compound, source, direction of the moments
"CrPS4 (C2/m, at 3 K, by neutron diffraction, on a powder)", measured, "mainly along the 6.1 Å axis, with a small component along the 10.9 Å axis"
"MnBi (P63/mmc, though along c near room temperature, at 5 K, by magnetisation measurements, on a single crystal)", measured, in the basal plane
EuTe (Fm-3m), measured, along ⟨112⟩ within the (111) planes
"UAl3Ni2 (P6/mmm, of the U moments, by spherical neutron polarimetry, for U)", measured, "along a*, in the basal plane"
"NdPt (Cmcm, at 4.2 K, by neutron diffraction, on a polycrystal)", measured, "in the plane of the 3.85 and 4.54 Å axes, 22° from the 3.85 Å axis"
Tb (P63/mmc), measured, in the basal plane
"NdFe2Ge2 (I4/mmm, of the Nd moments, at 2 K, from the anisotropy of the magnetisation, on a single crystal, for Nd)", measured, along c
"BaFe12O19 (P63/mmc, at room temperature, by magnetometry, on a film)", measured, along c